| Material | E_g (eV) |
|---|---|
| dichromium trisulfide (Cr₂S₃) | 0.9 |
| Cr₂Ge₂Te₆ | 0.6 |
| lanthanum chromium triantimonide (LaCrSb₃) | 0 |
| chromic iodide (CrI₃) | 1.2 |
| YCrB₄ | 0.2 |
| chromium diantimonide (CrSb₂) | 0.16 |